For CePd2In, the band gap is zero. Take the band gap of Ba2YInSe5 to be 2.31 eV. Consider copper indium diselenide, which has a band gap of about 1.02 eV. CdGaInS4 and Zn2In2O5 have band gaps of 2.58 and 2.9 eV, respectively. The conduction band of Ga0.877In0.123As0.112Sb0.888 lies approximately 0.58 eV above its valence band.